{"formula": "Eu2Pt2In (C2/c)", "source": "lab-measured", "unit cell": "b = 5.89 Å"}